The band gap of CeRhSi2 is 0 eV, as it is metallic. UIr2Si2 is a metallic conductor, and has no band gap. Consider europium(II) orthosilicate (Eu2SiO4), which has a band gap of approximately 2.5 eV. CeRu2Si2 has no band gap: it is a metal. Zirconium silicon sulfide has a band gap of 0 eV. It is a metal. Na8Si46 is a metal ($E_g$ = 0 eV).